Some typical values of the energy gap are 1.0 eV for MnSb₂S₄, 2.42 eV for CdS (wurtzite), 1.8 eV for ZnCe₆Si₂S₁₄, 2.57 eV for SrTmCuS₃, 2.95 eV for KThCuS₃ and 2.75 eV for Cd₄SiS₆.